PbTe0.65Se0.35 is a narrow-gap material. Its band gap is 0.3 eV.

Nb₂Se₃ is a metal (Eg = 0 eV).